Consider NiMoO4 (C2/m), which has a band gap of approximately 2.2 eV. Mo7Ir3 has no band gap: it is a metal. Mo0.5Ru0.5 is a metallic conductor, and has no band gap. Cadmium telluromolybdate (CdMoTeO6) is a wide-gap material. Its band gap is 3.59 eV. Mo3Ge has a band gap of 0 eV. It is a metal. The accepted value for the band gap of dibismuth trimolybdenum dodecaoxide is 2.88 eV.